Experimental results

Experiment gives KAu2 (P63/mmc) a unit cell of a = 5.623 Å, c = 9.791 Å.
Experiments find that Gd6MoO12 (Fm-3m, 90.05% dense) has a unit cell of a = 5.382 Å.
Experiment gives Th2Te3MoO13 (P21/c, 293 K) a unit cell of 14.99 Å³ per atom.
Experiments find that Mn2SiO4 (Pnma, polycrystal) has a unit cell of c = 4.907 Å.